Measured properties

formula	unit cell (lab-measured)
Mg2Ni0.6Co0.4 (P6222)	a = 5.226 Å, c = 13.32 Å